Values from experiment

compound & method & unit cell \\
\hline
H4CN2O (P-421m, 12 K) & experiment & a = 5.565 Å, c = 4.684 Å, 9.07 Å³ per atom \\
Zr0.7Nb0.3Ni2Ga (Fm-3m, 300 K) & experiment & a = 6.037 Å \\
CaGaAu (Pnma) & experiment & a = 7.282 Å, b = 4.542 Å, c = 7.733 Å, 21.31 Å³ per atom \\
NH4AgMoS4 (I-4, powder) & experiment & c = 5.802 Å \\
BiO2 (C2/c) & experiment & 13.98 Å³ per atom \\
CaCo4Te4Cl2O12 (C2/c, 296 K) & experiment & 15.96 Å³ per atom \\
ScF3 (R32) & experiment & a = 5.667 Å, c = 7.018 Å, 16.26 Å³ per atom \\
BaHo2O4 (Pnma, powder, 0.2 K) & experiment & a = 10.386 Å, b = 3.448 Å, c = 12.085 Å \\
BaEr2NiO5 (Immm) & experiment & a = 3.746 Å, b = 5.729 Å, c = 11.274 Å, 13.44 Å³ per atom \\
Na2MgAlF7 (Imma) & experiment & a = 7.06 Å, b = 10 Å, c = 7.303 Å, 11.72 Å³ per atom \\
KYbO2 (R-3m, powder, 10 K) & experiment & a = 3.397 Å, c = 18.453 Å \\
DyH2 (Fm-3m) & experiment & a = 5.201 Å \\